Laboratory data

In the laboratory, UTi2O6 (C2/m) shows a unit cell of 12.45 Å³ per atom. According to lab measurements, BaEr2NiO5 (Immm) has a unit cell of a = 3.747 Å, b = 5.729 Å, c = 11.275 Å, 13.45 Å³ per atom. In the laboratory, ZrRe2 (P63/mmc, polycrystal) shows a unit cell of a = 5.27 Å, c = 8.636 Å. In the laboratory, H3C2N (P21/c, 201 K) shows a unit cell of 11.06 Å³ per atom. In the laboratory, PtAsS (P213) shows a unit cell of a = 5.929 Å. According to lab measurements, Au(OF3)2 (P-1, 151 K) has a unit cell of a = 4.935 Å, b = 4.98 Å, c = 5.013 Å. In the laboratory, C20H14N2S6 (P21/c, 271 K) shows a unit cell of a = 11.984 Å, b = 4.793 Å, c = 18.29 Å. In the laboratory, C5H12Cl2N4OZn (P-1, 100 K) shows a unit cell of a = 7.878 Å, b = 7.895 Å, c = 9.16 Å. According to lab measurements, Sr2B5H2O11 (C2) has a unit cell of 10.44 Å³ per atom. According to lab measurements, Er5Pt2In4 (Pbam, polycrystal, 295 K) has a unit cell of a = 17.945 Å, b = 7.952 Å, c = 3.594 Å. According to lab measurements, C17H14O2S9 (C2/c, 150 K) has a unit cell of a = 37.303 Å, b = 8.943 Å, c = 12.929 Å. In the laboratory, Sr0.9955Pr0.003Ti0.7Zr0.3O3 (I4/mcm) shows a unit cell of a = 5.607 Å, c = 7.929 Å.